formula	band gap (lab-measured) [eV]
SnPbO3 (Fd-3m, nanostructure, UV-vis diffuse reflectance)	2.7
NdVO4 (I41/amd, optical absorption)	3.72
SnS0.44Se1.56 (P-3m1, 8 nm, CdI2-type hexagonal, UV-vis-NIR absorption)	1.39
KNa2Sb (Fm-3m, film, band-edge photoluminescence, 295 K)	1.42
CdGa2Se4 (I-4)	2.43
Ca2CdAs2 (Cm, UV/vis absorption)	1.0
Zr0.97Cu0.03O2 (P42/nmc, nanostructure, UV-vis absorption)	5.4
GaAs (F-43m, zincblende, photoluminescence, 77 K)	1.51
CeO2 (Fm-3m, nanostructure, cubic fluorite, UV-Vis diffuse reflectance)	2.98
Te (P3221)	0.33
Sb4(SeS)3 (Pnma, optical absorption)	1.33
KThCuS3 (Cmcm, optical measurement)	2.95